With a band gap of 1.2 eV, ZrSe2 is a semiconductor. Another example is CdGa2Se4, with a band gap of about 2.43 eV. The band gap is 1.88 eV in Pb2P2Se6, against 1.27 eV in Cu2ZnSnS1.84Se2.16.